For CdGa4Sb4Te, the bandgap is around 0.8 eV. The bandgap in cadmium tin arsenide amounts to 0.26 eV. Ag2CdSiS4 is a semiconductor whose bandgap is 2.56 eV. With a bandgap of 1.16 eV, Cd3In2Te6 is a semiconductor.